Some typical values of the bandgap are 1.65 eV for CuBaSiTe3, 0 eV for PtSi, 0 eV for Zr2Ru3Si4, 0 eV for HfIrSi, 0 eV for Li2IrSi3 and 2.5 eV for Al4SiC4.